The conduction band of Sr₄V₂(Se₂O₇)₃ lies about 2.66 eV above its valence band.

HgO has a wider band gap (2.2 eV) than Fe₂TiO₄ (2.12 eV).

Sr₂GaO₃CuS (Eg = 2.43 eV) is a semiconductor.